CuLa3GeSe7
Band gap: 2.0 eV

ScPdGe
Band gap: 0 eV

HgEuGeSe4
Band gap: 1.97 eV

Sr18Ge9O5S31
Band gap: 3.61 eV

Pb2GeSe4
Band gap: 1.42 eV

Tl2HgGeSe4
Band gap: 1.28 eV

Na8Pb2(Ge2S6)2
Band gap: 2.43 eV

GeS0.15Se0.85
Band gap: 1.21 eV

Tl2GeTe5
Band gap: 0.17 eV

SrMnGe2O6
Band gap: 3.39 eV